For C18H14N2O2S2, the bandgap is approximately 2.46 eV. VC is a metal, with no bandgap.